MgTi(NiSb)₂ is a narrow-gap material with a bandgap of approximately 0.22 eV. For Sb₂Os, Eg = 0.2 eV. Ga0.2In0.8Sb (Eg = 0.23 eV) is a narrow-gap material. What is the bandgap of La₄Sb₃? It has none, as it is a metal.